Laboratory data

- UBe13 (Fm-3c, by heat capacity, on an annealed single crystal): superconducting temperature (measured) 0.94 K
- LuIr2 (Fd-3m): superconducting temperature (measured) 2.47 K
- MgNi3C (Pm-3m, by heat capacity, on a polycrystal): superconducting temperature (measured) 7.63 K
- Sc6NiTe2 (P-62m, by resistivity, magnetisation and heat capacity, on a polycrystal): superconducting temperature (measured) 2.7 K
- YB6 (Pm-3m, from the heat capacity's jump, on a single crystal, though other samples reach up to 8.4 K): superconducting temperature (measured) 7.15 K
- LuRh4B4 (Ccce): superconducting temperature (measured) 6.2 K
- La2C3 (I-43d, roughly, with about 2% of the carbon missing, from the heat capacity, on a polycrystal): superconducting temperature (measured) 13.4 K
- Pb2Au (I4/mcm): superconducting temperature (measured) 3.15 K
- B2RuY (Pnma, roughly, by magnetic susceptibility, on a polycrystal): superconducting temperature (measured) 7.8 K
- La3Pt4 (R-3, at the onset of shielding, by AC susceptibility, on a polycrystal): superconducting temperature (measured) 0.51 K
- YOs2 (P63/mmc, from the heat capacity's jump, on a polycrystal): superconducting temperature (measured) 4.55 K
- CaPtAs (I41md, by resistivity and heat capacity, on a polycrystal): superconducting temperature (measured) 1.47 K